Forbidden gap
- tellurium (Te): 0.33 eV
- tantalum tetratelluride (TaTe4): 0 eV
- bismuth tellurobromide: 0.62 eV
- In8S2.82Te12.18: 1.12 eV